Ba₂ThS₆ has a 2.46 eV band gap. For Th, the band gap is zero. CaTe (Eg = 4.1 eV) is a wide-gap material. GeSbBiTe₄ is characterized by a band gap of approximately 0.2 eV. La₂TeO₆ has a 4.3 eV band gap. TeI (α) (Eg = 1.32 eV) is a semiconductor. The accepted value for the band gap of K₂Cd₂Te₃ is 1.93 eV. The band gap in MoH₂Te₂O₈ amounts to approximately 3.39 eV. The band gap of AgTe₃ is 0 eV, as it is metallic. ZnSe0.5Te0.5 (Eg = 2.3 eV) is a semiconductor.